Some typical values of the bandgap are 3.86 eV for Sr2Ni0.4Zn0.6TeO6, 2.4 eV for CsAgTeS3, 1.48 eV for cadmium telluride, 0.07 eV for zirconium pentatelluride (ZrTe5), 1.95 eV for Li2TeS3 and 2.06 eV for copper aluminum telluride.